What is the band gap of TlBiP₂Se₆? It is 1.23 eV. CuBi(PSe₃)₂ is a semiconductor whose band gap is approximately 1.2 eV.